What is the band gap of BaSnS2? It is 2.4 eV.

Ti0.99Sn0.01O2 is a wide-gap material with a band gap of 3.32 eV.